Another example is Cu0.75Ag0.2InTe2, with an energy gap of around 0.93 eV.

$E_g$(Ga0.6In0.4Sb) = 0.4 eV.